Ba₃In₂Ag₂Se₂O₅ is a semiconductor whose bandgap is around 1.44 eV. Consider Ba₂ZnCu₂(SeO)₂, which has a bandgap of 2.22 eV. The conduction band of SnS0.3Se0.7 lies about 0.91 eV above its valence band. The bandgap of GeS0.15Se0.85 is around 1.21 eV.